Going from Tl₂Hg₃Te₄ to AgTlS₂, the band gap rises from 0.9 eV to 1.1 eV.

Tl₂In₂SeS₃ is a semiconductor with a band gap of around 2.19 eV.

The band gap in Tl₂Sn(AsSe₃)₂ amounts to 1.08 eV.